Consider K3WO3F3, which has a band gap of around 4.3 eV.

For K(NiSe)2, the band gap is zero.

K4Ce2Ta10O30 possesses a band gap of approximately 2.3 eV.

E_g(KYGeS4) = 3.15 eV.

The band gap of Na0.3K0.7Ag2PS4 is 2.89 eV.

The band gap of KCo2As2 is 0 eV, as it is metallic.

Na2KSb is a semiconductor whose band gap is 1.0 eV.

K2CsSb is a semiconductor with a band gap of 1.0 eV.

The band gap of KCa2Fe4As4F2 is 0 eV, as it is metallic.

Consider potassium tetrabromopalladate (K2PdBr4), which has a band gap of 1.82 eV.